- NiO (Fm-3m, powder, 2 K): Rhombohedral distortion of the cubic cell in the type-II antiferromagnetic state at 2 K, (√6 − c/a)/√6 in hexagonal axes; zero in the cubic paramagnet, positive for contraction along the [111] spin-stacking direction: value (lab-measured) 1.9 1e-3
- Mn3Ge (P63/mmc, powder): Spontaneous in-plane magnetostriction Δa/a at low temperature (about 90 K): lattice constant a in the 120° antiferromagnetic state relative to the paramagnetic value roughly extrapolated from above the Néel temperature (positive means the ordered state is larger): value (lab-measured) 3 1e-3